The band gap of UAlRh is 0 eV, as it is metallic.

Rhodium diarsenide's band gap is about 1.15 eV.

La3Rh4Sn13 has no band gap: it is a metal.

With a band gap of 1.6 eV, lanthanum rhodate is a semiconductor.

ThRh3 is a metallic conductor, and has no band gap.

CeRhSi2 is a metallic conductor, and has no band gap.

Metallic rhodium (Rh) is metallic, so its band gap is 0 eV.

Cr3Rh is a metal (Eg = 0 eV).

The band gap of URh2Ge2 is 0 eV, as it is metallic.

CuRh2Se4 is a metal (Eg = 0 eV).